K₂Au₂SnS₄ exhibits a band gap of 2.78 eV.

InAs0.4Sb0.6 is characterized by a band gap of 0.1 eV.

Ga0.878In0.122As0.113Sb0.887 is a semiconductor whose band gap is about 0.58 eV.

Rb₃Ta₂AsS₁₁ is a semiconductor with a band gap of around 2.21 eV.

Iridium diarsenide has a 1.0 eV band gap.

LaNiAsO has a band gap of 0 eV. It is a metal.